According to lab measurements, Cu4O3 (I41/amd, the onset of strong absorption, above a weaker tail, at room temperature, by optical absorption, on a film) has an optical gap of 1.37 eV.
According to lab measurements, Ba0.99Ce0.005K0.005Mg2Si2O7 (C2/c, host exciton peak in synchrotron VUV luminescence excitation, 25 K) has an optical gap of 7.65 eV.
In the laboratory, KF (Fm-3m, lowest absorption peak) shows an optical gap of 9.8 eV.
In the laboratory, Sr2NiTeO6 (C2/m, at room temperature, by diffuse reflectance, on a powder) shows an optical gap of 3.97 eV.